Values from experiment

- CrPS4 (C2/m, nanostructure, 5 layers, 2 K): Magnitude of the net magnetic moment per unit area of a five-layer CrPS4 sheet, whose ferromagnetic layers alternate in direction and leave one uncompensated; slightly below the 14.4 muB/nm^2 estimated for one layer from the bulk ordered moment (printed with a minus sign that only marks the domain's direction): value (measured) 12.9 muB/nm^2